What is the energy gap of La3Rh4Pb13? It has none, as it is a metal. Ge2Ir2La is metallic, so its energy gap is 0 eV. Consider CsLaGeS4, which has an energy gap of 3.6 eV. LaNi5 has no energy gap: it is a metal.